EuErCuSe3 is a semiconductor. Its forbidden gap is 1.79 eV. Consider RbCuZrS3, which has a forbidden gap of about 1.44 eV. Cu0.8Ag0.2In5S8 is a semiconductor. Its forbidden gap is about 1.34 eV. Cu2BaGeS4's forbidden gap is approximately 2.49 eV.